Table 2. Energy gap of some solids
Material	Eg (eV)
Na6CdS4	2.92
Cd	0
CdAg	0
SrCd2P2	1.29
CdS (wurtzite)	2.42
CdSc2S4	2.3